| Material | $E_g$ (eV) |
|---|---|
| Cs2UCl6 | 3.17 |
| CsI | 6.2 |